The bandgap of CePt₂Sn₂ is 0 eV, as it is metallic.

YPtIn is a metal ($E_g$ = 0 eV).

The bandgap of SrPtGe₃ is 0 eV, as it is metallic.

What is the bandgap of UPt₂Sn? It has none, as it is a metal.

What is the bandgap of PtNb? It has none, as it is a metal.

For Pt₅Th, the bandgap is zero.

UPt has a bandgap of 0 eV. It is a metal.

CePtAl₃ is metallic, so its bandgap is 0 eV.

The bandgap of Li₂Pt₃B is 0 eV, as it is metallic.

The bandgap of Pr₂O₃ is around 3.8 eV.